Ti2Nb has a band gap of 0 eV. It is a metal.

What is the band gap of Nb2N? It has none, as it is a metal.

The accepted value for the band gap of Pb3MgNb2O9 is about 3.41 eV.

For Nb3Pt, the band gap is zero.

What is the band gap of NbMg2? It has none, as it is a metal.

It takes 3.3 eV to lift an electron across the band gap of BaBi2Nb2O9.